Ba2WO5
Band gap: 3.9 eV

LaVO3
Band gap: 1.1 eV